Band-gap energy
- CuSbSe₂: 1.1 eV
- CuBi(PSe₃)₂: 1.2 eV
- Cu1.95Zn1.00Ge0.37Si0.64Se4: 1.78 eV
- BaCuSeF: 3.0 eV
- ScCuCa0.01O2: 3.91 eV
- Cu0.635Ga0.62Ge0.375S2: 2.29 eV